Measured properties

## CuAgSe (Pmmn)
Measured results
unit cell: a = 4.07 Å, b = 4.105 Å, c = 6.31 Å, 17.57 Å³ per atom

## InTeClO3 (P21/c, 293 K)
Measured results
unit cell: 16.45 Å³ per atom

## Pr2Te4O11 (C2/c)
Measured results
unit cell: 15.30 Å³ per atom

## Ti2Ni2In (P42/mnm, powder)
Measured results
unit cell: a = 6.943 Å, c = 6.232 Å